Energy gap
- Ba0.6Sr0.4TiO3: 3.1 eV
- Ti0.995Cu0.005O2: 3.17 eV
- Li2Ti6O13: 3.52 eV
- Ti2GeC: 0 eV